How wide is the band gap in Sr0.98Ba0.02SnO3? It's about 3.97 eV. With a band gap of around 2.13 eV, Ba5In4Te4S7 is a semiconductor.